P2Se5 (P21/c, 295 K) was studied experimentally, and its unit cell equals 27.0 Å³ per atom.